Zn3Ga2Te6
Energy gap: 1.53 eV

Cd0.245Hg0.755Te
Energy gap: 0.14 eV

rubidium hexachlorotellurate
Energy gap: 2.38 eV

Pb0.8Sn0.2Te
Energy gap: 0.2 eV

ZnCd4Te5
Energy gap: 1.64 eV

zirconium pentatelluride (ZrTe5)
Energy gap: 0.07 eV